LaZrO2N's band gap is around 2.8 eV. With a band gap of 1.46 eV, ZrSSe is a semiconductor. Another example is Bi2Zr2O7, with a band gap of approximately 2.27 eV. ZrN is a metal ($E_g$ = 0 eV). The conduction band of BaHf0.365Zr0.635S3 lies approximately 1.89 eV above its valence band. For ZrTe5, the band gap is approximately 0.07 eV.